The energy gap of GdScS3 is 2.1 eV. The conduction band of PdPS lies approximately 1.4 eV above its valence band. LaMg6Ga6S16 has a 3.0 eV energy gap. The valence and conduction bands of Cu4SnS4 are separated by 0.92 eV. BiSI's energy gap is around 1.63 eV. The energy gap in CuBiS2 amounts to approximately 1.65 eV.